| Compound | Band-gap energy (eV) |
|---|---|
| CaFeSeO (Pnma) | 1.83 |
| Gd2FeSbO7 | 2.15 |
| YFe4P12 | 0 |
| Al8Fe4Np | 0 |
| MnFeCoGe | 0 |
| CuFeO2 | 1.5 |
| Al2(FeSi)3 | 0.18 |
| Er2Fe3Si5 | 0 |
| Dy(FeGe)2 | 0 |
| LaFe4Sb12 | 0 |